| Crystal | Band gap (eV) |
|---|---|
| CdSb | 0.45 |
| CdBr2 | 4.5 |
| MnCd4Te5 | 1.72 |
| Ag5Cd8 | 0 |
| Hg0.8Cd0.2Te | 0.17 |
| Cd0.37Zn0.63Se | 2.23 |
| CdTiO3 | 2.8 |
| CdAl2S4 | 4.2 |
| Li2CdSiS4 | 3.76 |
| Cd4GeSe6 | 1.77 |